For bismuth triiodide (BiI3), $E_g$ = 1.7 eV. How wide is the band gap in lithium bismuthate (LiBiO3)? It's 1.63 eV. Bismuth tetroxide (BiO2) is a semiconductor. Its band gap is 2.0 eV. What is the band gap of bismuth iridate (Bi2Ir2O7)? It has none, as it is a metal. Bi4O7 is a semiconductor with a band gap of 1.82 eV. It takes approximately 0.2 eV to lift an electron across the band gap of Ge(BiTe2)2. What is the band gap of CsBi2? It has none, as it is a metal. For PbBi2O6, $E_g$ = 1.92 eV. The accepted value for the band gap of Bi2CrO6 is about 2.05 eV. With a band gap of about 0.27 eV, bismuth(III) selenide (Bi2Se3) is a narrow-gap material.